Reported measurements

- BaAsH3O5 (Pbca): unit cell (measured) a = 7.752 Å, b = 8.759 Å, c = 14.668 Å, 12.45 Å³ per atom
- Na3Fe2P3O12 (C2/c): unit cell (measured) 11.75 Å³ per atom